Measured properties

When InP (F-43m, extrapolated from the gap's measured dependence on temperature, by fitting a semi-empirical model) is measured, the zero-point shift of the gap is -54 meV.

When Si (Fd-3m, from extrapolating the gap's measured dependence on temperature) is measured, the zero-point shift of the gap is -64 meV.

Researchers measured ZnSe (F-43m, from extrapolating the gap's dependence on temperature) and found that its zero-point shift of the gap is -55 meV.